The forbidden gap is 2.92 eV for AgH₃C₄IN, 0 eV for Hf, 0 eV for HfAl₃, 1.7 eV for CsHfCuS₃, 0.22 eV for Hf₃Co(CuS₄)₂, 1.35 eV for HfS0.4Se1.6, 1.88 eV for Ba4Hf1.056Zr2.944S12, 0 eV for Hf₅Re₂₄, 1.8 eV for Hf₃N₄ and 1.35 eV for HfS0.51Se1.49.